LaN5Si3 exhibits a band gap of 4.5 eV. LaZn11 is metallic, so its band gap is 0 eV. LaSO's band gap is 2.56 eV. La2CrO6 exhibits a band gap of 2.39 eV. IrLaSi2 is a metal (Eg = 0 eV). For La5Ti2AgS5O7, the band gap is around 2.2 eV. LaSi10 is metallic, so its band gap is 0 eV. KLaGeS4 is a wide-gap material whose band gap is around 3.4 eV. The band gap of LaRh3 is 0 eV, as it is metallic. LaPt2Ge2 is a metal, with no band gap.